Laboratory data

compound	value (lab-measured) [cm2/s]
CdSe (P63mc): Thermal diffusivity (not conductivity) of CdSe with 15% of the Cd replaced by Mg, by infrared photothermal radiometry; down from 0.038 cm2/s for pure CdSe measured the same way	0.01
CdSe (P63mc): Thermal diffusivity (not conductivity) of CdSe with 15% of the Cd replaced by Mg, by the photopyroelectric method; down from 0.047 cm2/s for pure CdSe measured the same way	0.016